Zr3Bi is metallic, so its bandgap is 0 eV.

For Cs3Bi2Br6.75Cl2.25, $E_g$ = 2.67 eV.